Band-gap energy
- C8H22N2O20: 4.01 eV
- Fe10Ti10O35: 2.5 eV